How wide is the band gap in Sr2CaWO6? It's 3.6 eV. For CaMnO3, $E_g$ = 1.55 eV. Take the band gap of Ca2Pb to be around 0.46 eV. Another example is Ca2Sb2O2S3, with a band gap of around 2.36 eV.